Er2Ti2S2O5 has a 1.94 eV bandgap. The bandgap in LiLa3SnS7 amounts to 2.4 eV. The valence and conduction bands of AgGaS2 are separated by about 2.7 eV. For Li2NiSn3S8, the bandgap is approximately 1.35 eV.